E_g(Bi4BrI3O4) = 1.78 eV.

EuCuBi is a metal, with no bandgap.